Experimental results

[lab-measured] La3InNiS7 (P63, 173 K): unit cell = a = 10.15 Å, c = 6.28 Å
[lab-measured] CuSiH2O4 (R-3): unit cell = a = 14.7 Å, c = 7.19 Å, 9.3 Å³ per atom
[lab-measured] Co2HfSn (Fm-3m): unit cell = a = 6.22 Å
[lab-measured] CuH10C3O8 (P-1, 293 K): unit cell = 8.7 Å³ per atom
[lab-measured] Mg0.98Ni0.02Ta2O6 (P42/mnm): unit cell = a = 4.72 Å, c = 9.21 Å
[lab-measured] Pb0.591Cd0.277Sr0.132F2 (Fm-3m): unit cell = a = 5.77 Å
[lab-measured] Gd2Ti2O7 (Fd-3m, ceramic, cubic pyrochlore): unit cell = a = 10.19 Å
[lab-measured] Na9V14O35 (P2/c, powder, monoclinic layered eta bronze, 298 K): unit cell = a = 15.2 Å, b = 5.03 Å, c = 20.77 Å
[lab-measured] PrNi2 (Fd-3m): unit cell = a = 7.21 Å, 15.6 Å³ per atom
[lab-measured] CsAgUSe3 (Cmcm, 153 K): unit cell = b = 15.66 Å
[lab-measured] NaC6O6N2H7 (P-1, 295 K): unit cell = 10.2 Å³ per atom
[lab-measured] BH5C6O2F2 (P21/c, 100 K): unit cell = 10.2 Å³ per atom
[lab-measured] K2SO4 (Pnma, powder, orthorhombic beta-K2SO4 (olivine type)): unit cell = a = 7.49 Å, b = 10.07 Å, c = 5.76 Å
[lab-measured] CdH6C6N4Cl2 (P21/c, 296 K): unit cell = 12.3 Å³ per atom
[lab-measured] Nd2O3 (Ia-3, powder): unit cell = a = 11.08 Å
[lab-measured] CdPo (F-43m): unit cell = a = 6.67 Å, 37.0 Å³ per atom
[lab-measured] MgNi2 (P63/mmc): unit cell = a = 4.82 Å, c = 15.83 Å, 13.3 Å³ per atom
[lab-measured] ScAgGe (P-62m, powder): unit cell = c = 4.03 Å
[lab-measured] Ni0.8Mn0.2 (Fm-3m): unit cell = a = 3.58 Å
[lab-measured] LaPt1.85Ge2.15 (P4/nmm): unit cell = a = 4.4 Å, c = 10.03 Å
[lab-measured] I (Cmce): unit cell = a = 7.27 Å, b = 4.79 Å, c = 9.79 Å, 42.6 Å³ per atom
[lab-measured] BaNb7O9 (P4/mmm): unit cell = a = 4.2 Å, c = 12.43 Å, 12.9 Å³ per atom
[lab-measured] C9H9N3O2 (P-1, 294 K): unit cell = 9.7 Å³ per atom
[lab-measured] Nd2Be2SiO7 (P-421m, powder, 295 K): unit cell = a = 7.46 Å